Cd0.245Hg0.755Te exhibits a bandgap of about 0.14 eV.

What is the bandgap of gadolinium monotelluride? It has none, as it is a metal.

Cd0.9Zn0.1Te is a semiconductor. Its bandgap is about 1.57 eV.

It takes 0.72 eV to lift an electron across the bandgap of Hg3In2Te6.

Cr2Ge2Te6 exhibits a bandgap of 0.6 eV.

Cd0.9Be0.1Te is characterized by a bandgap of approximately 1.72 eV.